Going from Li2CdGeSe4 to Cu0.11Li0.89GaO2, the band gap rises from 2.5 eV to 3.0 eV.

E_g(lithium platinate (Li2PtO3)) = 2.3 eV.

For LiRh, the band gap is zero.

It takes around 3.3 eV to lift an electron across the band gap of lithium magnesium nitride (LiMgN).

BiLi is a metallic conductor, and has no band gap.

For LiBa2GaS4, the band gap is around 3.54 eV.

For LiCAF, the band gap is 12.65 eV.

Consider lithium nickel phosphate (LiNiPO4), which has a band gap of 5.1 eV.

For LiNb0.94Ta0.06O3, E_g = 3.87 eV.